- Ir (Fm-3m): melting point (experimental) 2713 K
- C24H20Si (P-421c): melting point (experimental) 507.1 K
- Sn (I41/amd): melting point (experimental) 505 K
- LaHg2 (P-3m1, by thermal analysis): melting point (experimental) 1316 K